RhSeCl
Band gap: 1.4 eV

YbSe
Band gap: 1.35 eV